Table 5. Band gap of some solids
Material	Eg (eV)
PrSF	2.6
thorium nitride fluoride	3.0
SrCuSF	3.1
lithium fluoride (LiF)	13.7
silver subfluoride	0
Cs2AgF4	2.2